Zn0.5Mg0.5Ga2O4 is a wide-gap material with a band gap of around 4.75 eV. The band gap in Li0.5Ag0.5GaSe2 amounts to 2.2 eV. ZrNi2Ga has a band gap of 0 eV. It is a metal. Take the band gap of SrGa2Te4 to be about 0.93 eV. Li3GaP2 has a band gap of around 2.18 eV. The band gap of GaV is 0 eV, as it is metallic. It takes around 2.28 eV to lift an electron across the band gap of Cu0.665Ga0.635Ge0.36S2. Another example is ZnGaTe2, with a band gap of 1.2 eV. AgGaSe2 is a semiconductor with a band gap of about 1.8 eV. LuGa3 is a metal, with no band gap.